| Compound | Energy gap (eV) |
|---|---|
| LaN₅Si₃ | 4.5 |
| Mg₃N₂ | 2.8 |
| NH₄H₂PO₄ | 6.8 |
| C₈H₆Cl₂N₂ | 3.8 |
| Ca₅Sb₂(NH)₂ | 1.88 |
| Li0.95Zn0.05Ge1.95Ga0.05N3 | 3.81 |